Reported measurements

Measurements on CaO (Fm-3m) yield a Eu2+ Stokes shift of 0.21 eV.